Values from experiment

compound, source, unit cell
"Cu2H9C2N3O6 (P21/c, 150 K)", measured, 9.22 Å³ per atom
Bi17P5Pb5O43 (Cm), measured, 15.43 Å³ per atom
"AgC4N3 (Ima2, 250 K)", measured, "a = 8.008 Å, b = 10.072 Å, c = 6.228 Å"
"CrSi0.87Ge0.13Te3 (R-3, 295 K)", measured, "a = 6.766 Å, c = 20.628 Å"
"ReH4NO4 (I41/a, 140 K)", measured, "a = 5.996 Å, c = 12.478 Å, 11.21 Å³ per atom"
BaTiO3 (Amm2), measured, "a = 3.983 Å, b = 5.675 Å, c = 5.692 Å"
"H13C6SIN2 (P212121, 213 K)", measured, "a = 8.924 Å, b = 10.537 Å, c = 11.061 Å, 11.31 Å³ per atom"
Ba2Na2B10H2O19 (C2), measured, 10.20 Å³ per atom